{"formula": "TmOBr (P4/nmm, powder)", "source": "measured", "unit cell": "c = 8.288 Å"}
{"formula": "Y2CrSbO7 (Fd-3m, powder, pyrochlore, Cr/Sb disordered, 2 K)", "source": "measured", "unit cell": "a = 10.152 Å"}
{"formula": "C7H3F2N (P-1, 174 K)", "source": "measured", "unit cell": "11.80 Å³ per atom"}
{"formula": "FeC6O8N8H12 (P-1, 123 K)", "source": "measured", "unit cell": "10.66 Å³ per atom"}